Table 3. Band gap of some solids
Material	$E_g$ (eV)
cobalt phosphosulphide (CoPS)	0.4
sodium thiophosphate	4.05